What is the band gap of Nb3Sb? It has none, as it is a metal. What is the band gap of Cu3SbSe3? It is around 0.95 eV. How wide is the band gap in rubidium antimonide (Rb3Sb)? It's approximately 1.0 eV. Ce4Sb3 is a metallic conductor, and has no band gap.